Bandgap
- CuBiS2: 1.65 eV
- SnCu5: 0 eV
- LaGdCuO4: 1.8 eV
- Cu2CdGeS0.8Se3.2: 1.45 eV
- BaCuTeF: 2.3 eV
- EuCuBi: 0 eV